Band gap
- Li2CdGeSe4: 2.5 eV
- La3LuSe6: 1.26 eV
- Ba2CoO2Ag2Se2: 1.49 eV
- Cs2ZnSn3Se8: 2.12 eV
- Cu2CeSe3: 0.22 eV
- Cu2.95SbSe4: 0.29 eV
- LaFS0.81Se0.19: 2.53 eV
- chromium antimony triselenide: 0.7 eV
- CuLa3GeSe7: 2.0 eV
- K0.8Fe1.6Se2: 0.5 eV